Band gap
- Cs2NaVCl6: 2.64 eV
- NaSbS2: 1.73 eV
- Na4SnSe4: 2.17 eV
- Cs2NaYI6: 3.65 eV